Measured properties

## TiAl (P4/mmm): Basal edge a of the four-atom face-centred L1_0 cell (sqrt(2) times the primitive P4/mmm a) of Zr-free TiAl with 50 at.% Al, the reference for Zr alloying
Measured results
value: 0.4 nm

## GaN (P63mc, 4 K): Near-band-edge photoluminescence peak wavelength of GaN with 6.3e20 cm-3 oxygen (about 1.4% of N sites). It is blue-shifted from 357.3 nm in a region of the same crystal with 7.5e19 cm-3 oxygen, which is attributed to Burstein-Moss filling of the conduction band
Measured results
value: 352 nm

## Cu3SbS4 (I-42m, polycrystal): Lattice constant a of Cu3SbS4 after Ge doping on the Sb site: it falls from 0.5386 nm to this value across the series Cu3Sb1-yGeyS4, y from 0 to 0.1 (the constant itself, not the change; the exact y of each end value is not stated)
Measured results
value: 0.5378 nm

## LiNbO3 (R3c): Wavelength of the optical absorption peak below the band edge assigned to V4+ ions in V-doped LiNbO3 crystals (0.1-1.0 mol% V; V proposed to be on Li sites up to 0.5 mol% and possibly on Nb sites above)
Measured results
value: 475 nm

## Cr (Im-3m, film, 3.7 nm, (110) face): Period of the charge-density wave seen on the (110) surface of a Cr island 3.7 nm thick on W(110); it is longer than the 4.96 nm found where the same island is 7.3 nm thick
Measured results
value: 5.23 nm

## KI (Fm-3m, 80 K): Peak wavelength of the B absorption band of Pb2+ centres in Pb2+-doped KI single crystals at 80 K
Measured results
value: 290 nm

## LiYbF4 (I41/a, 295 K): Intensity-weighted mean wavelength of the Yb3+ 4f-4f (2F5/2 to 2F7/2) emission band, over both polarisations, at room temperature in LiYb(1-x)Lu(x)F4 with x = 0.95 (5 at.% Yb in LiLuF4); a band position, not a shift from LiYbF4
Measured results
value: 997 nm

## Al2O3 (R-3c, powder): Wavelength of the zero-phonon emission line of Mn4+ in corundum at low temperature, from the dopant's 2E excited level to its 4A2 ground level (0.05 at.% Mn, charge-compensated by 0.05 at.% Mg)
Measured results
value: 676.3 nm

## CsF (Fm-3m): Peak wavelength of the middle component (about 1.86 eV) of the triplet absorption band assigned to the F centre (a fluorine vacancy holding one electron) in X-irradiated CsF
Measured results
value: 667 nm

## Fe (Fm-3m, film, (110) face): Approximate thickness up to which fcc Fe stays coherently strained (slight biaxial tension in the (110) plane, in-plane lattice that of Cu, misfit under about +1%) on Cu(110); a bcc-like phase is seen by 1.6 nm
Measured results
value: 0.8 nm

## UO2 (Fm-3m, film): Thickness of a film in which no antiferromagnetic order was found (nor at 8 nm), whereas a 24 nm film ordered. These are tetragonally strained (001) films on LaAlO3, not free (111) slabs
Measured results
value: 15 nm

## MgTiO3 (R-3, powder): Peak wavelength of the broad 4T2 to 4A2 emission band of the Cr3+ dopant (an internal d-d transition, not the band gap) in MgTiO3 with 0.001 Cr per formula unit
Measured results
value: 865 nm